[measured] Lu2Si2O7 (C2/m): Magnitude of the 51V hyperfine splitting in the EPR line of trace V3+ (3d2, S = 1) in Lu2Si2O7, with the field along c. It lies in the range usual for V3+ in an oxygen tetrahedron, which points to V on the Si site. The vanadium is an uncontrolled impurity of unstated amount: value = 82 1e-4 cm-1